Reported measurements

formula	value (lab-measured) [1e6 erg/cm3]
CrPt3 (Pm-3m, film, 20 nm): Strain-induced uniaxial magnetic anisotropy constant Ku (positive = easy axis along the film normal) of a 20 nm L12 CrPt3 film annealed at 850 degC on fused quartz. The authors ascribe the in-plane strain to thermal-expansion mismatch with the substrate and do not give its amount. The film is not an epitaxial (110) one	5